Reported measurements

composition, source, unit cell
"CdC12F10 (P21/c, 297 K)", measured, 13.21 Å³ per atom
LaNdI4 (C2/c), measured, 38.74 Å³ per atom
"Ti2Cd (I4/mmm, powder)", measured, "a = 2.865 Å, c = 13.42 Å"
Dy3ReO7 (C2221), measured, "a = 7.461 Å, b = 10.561 Å, c = 7.457 Å, 13.35 Å³ per atom"
"Cr0.96Mo0.04Si2 (P6222, 97% dense)", measured, "a = 4.44 Å, c = 6.374 Å"
"CrReO4 (P42/mnm, 293 K)", measured, "a = 4.671 Å, c = 2.861 Å"
"K2CuSO4Cl2 (Pnma, orthorhombic Pnma, Pnma setting)", measured, "a = 7.73 Å, b = 6.08 Å, c = 16.29 Å"
Sr3SiO5 (P4/ncc), measured, "a = 6.952 Å, c = 10.76 Å, 14.45 Å³ per atom"
"Mn7BiO12 (Cm, powder, 300 K)", measured, b = 7.362 Å
Na4Nb9P6O39 (P21212), measured, "a = 14.386 Å, b = 19.805 Å, c = 5.396 Å, 13.25 Å³ per atom"
"Ag7P3PbS12 (P21/c, 293 K)", measured, 21.37 Å³ per atom
Y (P63/mmc), measured, "a = 3.651 Å, c = 5.747 Å, 33.18 Å³ per atom"
"SrGe3Pt (I4mm, powder)", measured, "a = 4.486 Å, c = 10.136 Å"
Ba3As2O8 (R-3m), measured, "a = 5.767 Å, c = 21.163 Å, 15.63 Å³ per atom"
"Gd6FeBi2 (P-62m, 190 K)", measured, "a = 8.349 Å, c = 4.234 Å, 28.40 Å³ per atom"
NaLuS2 (R-3m), measured, "a = 3.887 Å, c = 19.706 Å"